Values from experiment

According to lab measurements, SnSe (Pnma, orthorhombic layered, along c, 77 K) has a hole mass of 0.24 m_e.
According to lab measurements, Cu2O (Pn-3m, cuprite, 1.2 K) has a hole mass of 0.7 m_e.
According to lab measurements, GeS (Pnma, orthorhombic layered, along b, 77 K) has a hole mass of 1.6 m_e.